For Na2KSb, E_g = 1.0 eV.

The valence and conduction bands of sodium fluoride are separated by 11.5 eV.

Cs2NaY0.997Ce0.003Br6 exhibits a bandgap of about 6.16 eV.

Consider Na0.2K0.8AsSe2, which has a bandgap of around 2.07 eV.